Laboratory data

GaN (P63mc, film, (0001) face) was studied experimentally, and its ionisation energy equals 6.5 eV.
TiO2 (I41/amd) was studied experimentally, and its ionisation energy equals 7.96 eV.
SnO2 (P42/mnm, surface, rutile) was studied experimentally, and its ionisation energy equals 8.5 eV.
As measured, ZrS1.2Se0.8 (P-3m1, (001) face) is found to have an ionisation energy of 6.65 eV.
As measured, Sr0.98La0.02TiO3 (Pm-3m, film, 15 nm, (001) face) is found to have an ionisation energy of 7.511 eV.
As measured, NiPS3 (C2/m) is found to have an ionisation energy of 6.2 eV.
As measured, BiSeI (Pnma, film) is found to have an ionisation energy of 5.4 eV.
TiO2 (I41/amd, (101) face) was studied experimentally, and its ionisation energy equals 8.07 eV.
BaZn2P2 (I4/mmm, powder) was studied experimentally, and its ionisation energy equals 4.9 eV.
Ba0.97La0.03SnO3 (Pm-3m, film, 20 nm, (001) face) was studied experimentally, and its ionisation energy equals 7.526 eV.
C22H14 (P-1) was studied experimentally, and its ionisation energy equals 4.95 eV.
Ar (Fm-3m, film) was studied experimentally, and its ionisation energy equals 13.8 eV.